Si0.096Ge0.882Sn0.022 is characterized by a band gap of about 0.74 eV.

For ScPd2Sn, the band gap is zero.

What is the band gap of CeNi2Sn2? It has none, as it is a metal.

The conduction band of Cs2SnI3.18Br2.82 lies about 1.52 eV above its valence band.

ZnSnP14 is characterized by a band gap of about 1.6 eV.

With a band gap of about 2.4 eV, K2Hg3Sn2S8 is a semiconductor.

How wide is the band gap in SnSe0.87S0.1I0.03? It's about 0.93 eV.

CuGaSnSe4 exhibits a band gap of 1.42 eV.

For CsSnBr0.99Cl2.01, E_g = 2.42 eV.

Ge0.914Sn0.086 has a 0.59 eV band gap.